| Crystal | $E_g$ (eV) |
|---|---|
| BiCuTeO | 0.4 |
| AgGaTe2 | 1.32 |
| HgIn2Te4 | 0.86 |
| Th3N4 | 1.7 |
| ThO2 | 5.75 |
| ThIr | 0 |